For KSrPS₄, Eg = 3.92 eV.

KSbS₂'s band gap is approximately 1.67 eV.

The conduction band of KBi₃S₅ lies 1.26 eV above its valence band.

The accepted value for the band gap of KP₁₅ is around 1.8 eV.

K₂Ti₄O₉ has a 3.54 eV band gap.

How wide is the band gap in K₆CdTe₄? It's approximately 2.51 eV.